Reported measurements

Experiment gives BaTm2Te4 (Pnma, 153 K) a unit cell of a = 13.568 Å, b = 4.406 Å, c = 15.999 Å.
Experiments find that La3InCoS7 (P63, 173 K) has a unit cell of a = 10.131 Å, c = 6.276 Å, 23.24 Å³ per atom.
Experiments find that ErHTe (P-6m2) has a unit cell of c = 4.107 Å.
Experiment gives VN (Fm-3m, 293 K) a unit cell of a = 4.133 Å, 8.82 Å³ per atom.
Experiment gives MnAu2 (I4/mmm) a unit cell of c = 8.759 Å.
Experiment gives La5AgPb3 (P63/mcm) a unit cell of a = 9.774 Å, c = 6.89 Å.
Experiments find that ZnCu2SiS4 (Pmn21, 296 K) has a unit cell of a = 7.437 Å, b = 6.4 Å, c = 6.139 Å.
Experiment gives Al4SiC4 (P63mc, 298 K) a unit cell of a = 3.277 Å, c = 21.676 Å, 11.20 Å³ per atom.
Experiments find that La2CuBiS5 (Pnma) has a unit cell of a = 11.921 Å, b = 3.997 Å, c = 17.054 Å.
Experiments find that La0.74Y0.26Cu2 (P6/mmm, 300 K) has a unit cell of a = 4.324 Å, c = 3.738 Å.
Experiments find that BaPt2P3 (P21/c) has a unit cell of a = 8.352 Å.
Experiments find that VPb2Se2ClO8 (P21, 293 K) has a unit cell of a = 8.333 Å, b = 5.317 Å, c = 10.71 Å.
Experiment gives GaSb2H15C5Cl4 (P21/c, 173 K) a unit cell of 14.29 Å³ per atom.
Experiments find that NaNdS2 (R-3m, powder) has a unit cell of a = 4.089 Å, c = 20.024 Å.
Experiments find that CaSn2Rh (Cmcm) has a unit cell of a = 4.341 Å, b = 10.817 Å, c = 7.488 Å.
Experiment gives Cd2H3C2SN3O5 (C2/c, 298 K) a unit cell of 11.53 Å³ per atom.
Experiments find that SrCuF4 (I4/mcm) has a unit cell of a = 5.643 Å, c = 10.672 Å, 14.16 Å³ per atom.
Experiments find that Tb2Tl (P63/mmc) has a unit cell of a = 5.362 Å, c = 6.663 Å, 27.65 Å³ per atom.
Experiments find that Zr3SnC2 (P63/mmc) has a unit cell of a = 3.359 Å, c = 19.876 Å.
Experiments find that Pr7BP2O17 (P21/c, 293 K) has a unit cell of 13.92 Å³ per atom.
Experiments find that CsAlMo2O8 (P-3m1) has a unit cell of a = 5.551 Å, c = 8.037 Å, 17.87 Å³ per atom.
Experiments find that C6H9ON3S (P21/c, 173 K) has a unit cell of 10.01 Å³ per atom.
Experiments find that KC6O2N5H8 (C2/c, 298 K) has a unit cell of 11.26 Å³ per atom.
Experiments find that FeSCl7 (P21/c) has a unit cell of a = 6.417 Å, b = 12.359 Å, c = 13.356 Å.